Experiments find that CrCl3 (R-3, monolayer, 2D monolayer of edge-sharing CrCl6 octahedra, 4.3 K) has a unit cell of a = 6 Å.
Experiments find that H8C3SCl2O (P-1, 167 K) has a unit cell of 12.30 Å³ per atom.